The forbidden gap of CePt3Si is 0 eV, as it is metallic.

E_g(Ba0.42Sr0.58Si2) = 1.17 eV.

What is the forbidden gap of IrSi3Th? It has none, as it is a metal.

What is the forbidden gap of BaSiN2? It is 4.1 eV.

BaMg3SiN4 is a wide-gap material with a forbidden gap of approximately 4.0 eV.

For SiBiTe3, E_g = 0.25 eV.

The forbidden gap of CdSiO3 (5.1 eV) is narrower than that of ZrSiO4 (6.5 eV).

The conduction band of Si0.046Ge0.945Sn0.009 lies approximately 0.7 eV above its valence band.

PrSi2 is metallic, so its forbidden gap is 0 eV.